GaNb4S8
Bandgap: 0.13 eV

Nb4N3
Bandgap: 0 eV

NbS2Cl2
Bandgap: 1.89 eV

Nb2PdSe5
Bandgap: 0 eV